Reported measurements

| composition | unit cell, experimental |
|---|---|
| Ca5P3O12F (P63/m) | a = 9.384 Å, c = 6.89 Å, 12.51 Å³ per atom |
| ErHg (Pm-3m) | a = 3.645 Å, 24.21 Å³ per atom |
| Zr0.707Hf0.293SiO4 (I41/amd) | c = 5.974 Å |
| Rb2Zn3Se4O12 (P21/c, 293 K) | 17.32 Å³ per atom |
| La2Mo4O15 (P21/c, powder) | b = 12.774 Å |
| YRh4B4 (I41/acd) | a = 7.434 Å, c = 14.934 Å |
| C6H10N4PbBr4 (P-1, phase III, triclinic double-chain, 150 K) | a = 6.009 Å, b = 9.418 Å, c = 13.46 Å |
| Hg2TeO3 (Pma2) | a = 10.576 Å, b = 5.958 Å, c = 3.749 Å, 19.69 Å³ per atom |
| CuH26C6Se2N2O14 (P21, 103 K) | 8.79 Å³ per atom |
| B3H10C2NO7 (P-1, 120 K) | 8.29 Å³ per atom |
| Sr2Cu3O5 (Cmmm, powder, 290 K) | c = 3.46 Å |
| CaAl2O4 (P21/m) | a = 5.556 Å, b = 3.763 Å, c = 7.056 Å |
| H2C2I (P-1, 90 K) | 16.56 Å³ per atom |
| C10H2Cl4F3NO2 (P-1, 113 K) | 14.04 Å³ per atom |
| CeIn2Pd3 (Pnma) | a = 10.265 Å, b = 4.623 Å, c = 9.878 Å, 19.53 Å³ per atom |
| Fe2Mo4C (Fd-3m) | a = 11.26 Å |
| C4H2Br3 (P21/c, 100 K) | 16.89 Å³ per atom |
| Bi2Se3 (R-3m, powder, rhombohedral quintuple-layer structure, hexagonal cell) | a = 4.142 Å, c = 28.64 Å |
| Nb3Au2 (I4/mmm) | a = 3.38 Å, c = 15.18 Å, 17.34 Å³ per atom |
| SmMg2Bi2 (P-3m1, powder, trigonal CaAl2Si2 type, 300 K) | a = 4.775 Å, c = 7.841 Å |
| Mg2MnP2O8 (P21/c) | 12.46 Å³ per atom |
| TbB3O6 (C2/c, 293 K) | 9.72 Å³ per atom |
| CsMnAs (P4/nmm, powder, 10 K) | a = 4.417 Å |
| Ta2H0.94 (C222, 298 K) | a = 4.733 Å, b = 3.404 Å, c = 4.768 Å |
| HfMn6Sn6 (P6/mmm, powder, 300 K) | a = 5.449 Å, c = 8.977 Å |
| CrHgF6 (R-3) | a = 5.128 Å, c = 14.265 Å |
| H10C6N4O (P-1, 123 K) | 10.34 Å³ per atom |
| LaCu3Ru4O12 (Im-3, powder, 295 K) | a = 7.477 Å |
| AgH5C4N2 (P21/c, 293 K) | 8.77 Å³ per atom |
| Ba2CaReO6 (Fm-3m) | a = 8.371 Å, 14.66 Å³ per atom |
| RbNbS2O9 (Pnma) | a = 16.96 Å, b = 5.16 Å, c = 8.76 Å, 14.74 Å³ per atom |
| LiLa2TaO6 (P21/c, powder) | a = 5.621 Å, b = 5.776 Å |